{"formula": "ThO2 (Fm-3m, powder): Relative cell volume V/V0 of the fluorite phase under 2.51 GPa at room temperature (below 1: smaller than at ambient pressure)", "source": "lab-measured", "value [ratio to ambient volume]": 0.9876}
{"formula": "ThO2 (Fm-3m, powder): Relative cell volume V/V0 of the fluorite phase under 8.72 GPa at room temperature (below 1: smaller than at ambient pressure)", "source": "lab-measured", "value [ratio to ambient volume]": 0.9608}